Li0.95Zn0.05Ge1.95Ga0.05N3
Bandgap: 3.81 eV

calcium thiogallate
Bandgap: 4.2 eV